LuMo6Se8
Gap: 0 eV

Ba2Cr4GeSe10
Gap: 0.64 eV

Cs2Mo12Se14
Gap: 0 eV

LaOCuSe
Gap: 2.8 eV

BaGdCuSe3
Gap: 1.96 eV

CsHfCuSe3
Gap: 1.2 eV

AgPbBiSe3
Gap: 0.48 eV

Tl3AsSe3
Gap: 1.3 eV

KCeSe4
Gap: 1.59 eV

Cs2CdSn3Se8
Gap: 2.16 eV